| Material | Eg (eV) |
|---|---|
| erbium | 0 |
| Eu₂CuO₄ | 1.7 |
| Ga0.999Eu0.001N | 3.39 |
| EuCu₅ | 0 |
| EuGePt | 0 |
| EuPd₂Sb₂ | 0 |
| europium orthoniobate (EuNbO₄) | 4.73 |
| Lu₂EuSe₄ | 1.7 |
| LiEuPSe₄ | 2.0 |
| Eu₃InP₃ | 0.5 |